For Li2ZnGeS4, $E_g$ = 4.07 eV. The bandgap in Ge2SeS amounts to around 1.28 eV. Cu3LuS3 and Sr2MnGe2OS6 have bandgaps of 1.5 and 3.2 eV, respectively.